- Hg5Ga2Te8 (F-43m, powder): unit cell (measured) a = 12.47 Å